Values from experiment

composition & method & nanoindentation hardness [GPa] \\
\hline
Ca0.931Mg2.061Al0.008 (P63/mmc, 295 K) & experiment & 3.4 \\
LiNbO3 (R3c, load 0.025 N) & experiment & 11.81 \\
Au0.5Ni0.5Sn4 (Aea2) & experiment & 1.8 \\
GaP (F-43m) & experiment & 12.5 \\
LaB6 (Pm-3m, load 0.01 N) & experiment & 35 \\
Ag3Sn (Pmmn, polycrystal) & experiment & 2.9 \\
Sc3AlN (Pm-3m, (111) face) & experiment & 14.2 \\
YFeB4 (Pbam, polycrystal, load 0.586 N) & experiment & 19 \\
TiC (Fm-3m, load 0.006 N) & experiment & 30.9 \\
TiN (Fm-3m) & experiment & 22.8 \\
ZnO (P63mc, (001) face) & experiment & 5 \\
GaSe (P-6m2) & experiment & 2 \\
TaC (Fm-3m, polycrystal, load 0.05 N, 300 K) & experiment & 14 \\
Ti0.34W0.66C (Fm-3m, load 0.006 N) & experiment & 36.4 \\
Ta0.58Ti0.42C (Fm-3m, load 0.006 N) & experiment & 30.7 \\
ZrC (Fm-3m, polycrystal, load 0.05 N, 300 K) & experiment & 24 \\